Values from experiment

compound & method & value [degrees 2-theta] \\
\hline
TiO2 (I41/amd, film): Shift of the anatase (200) X-ray peak to lower 2-theta on Lu doping (47.793 deg against 48.049 deg for standard undoped anatase; positive means a lower angle, so a larger a), for a nominal Lu content of roughly 4% of the cations, as worked out from the recipe & experiment & 0.256 \\